Pb₃MgNb₂O₉ has a band gap of 3.41 eV. Nb₃Ir is metallic, so its band gap is 0 eV. Nb₅Se₄ is a metal (E_g = 0 eV). Ba₅Nb₄O₁₅ exhibits a band gap of 3.8 eV. The band gap of NbO is 0 eV, as it is metallic. What is the band gap of Al₃Nb? It has none, as it is a metal.